MgSiO3 exhibits a gap of around 8.8 eV.

It takes 2.38 eV to lift an electron across the gap of MgEr2S4.

MgTi2(PO5)2 is a wide-gap material whose gap is 3.37 eV.

Hg2Mg is metallic, so its gap is 0 eV.

CsMg0.25W1.75O6 is characterized by a gap of 3.5 eV.

What is the gap of CeMg3? It has none, as it is a metal.